Mn(SbO2)2's band gap is around 2.65 eV. Na3BiO4 is a semiconductor. Its band gap is around 2.61 eV. It takes around 5.27 eV to lift an electron across the band gap of Ge(SeO3)2. Consider yttrium manganite, which has a band gap of 1.28 eV. GeO2 (rutile) is a wide-gap material whose band gap is 4.68 eV. Another example is SrPd3O4, with a band gap of about 0.22 eV.